The valence and conduction bands of Cu₃AsSe₄ (I-42m) are separated by approximately 0.88 eV. For In₃GaAs₄, E_g = 0.57 eV. The bandgap of SrFe₄As₁₂ is 0 eV, as it is metallic. Consider Zn₃As₂, which has a bandgap of 0.93 eV. How wide is the bandgap in Ga0.877In0.123As0.112Sb0.888? It's 0.58 eV. AsP possesses a bandgap of around 0.23 eV. The bandgap of Nb₂AsC is 0 eV, as it is metallic. How wide is the bandgap in As? It's around 0.3 eV. Take the bandgap of K₃Ta₂AsS₁₁ to be about 2.21 eV. The bandgap of As₃Pd₅ is 0 eV, as it is metallic.